SiC (P63mc, 4-layer polytype): Coefficient alpha in E_A = E_0 - alpha*N_A^(1/3) for the Al acceptor ionisation energy in 4H-SiC; positive means the level moves toward the valence band as the Al acceptor concentration N_A rises from 3e15 to 5.5e19 per cm3 | measured | value 3.6 1e-5 meV cm